It takes 2.56 eV to lift an electron across the band gap of LaSO.

NaSn0.5Mn0.5S2 is a semiconductor whose band gap is about 0.7 eV.

Bi2S3 possesses a band gap of 1.3 eV.

For RuS2, the band gap is about 1.3 eV.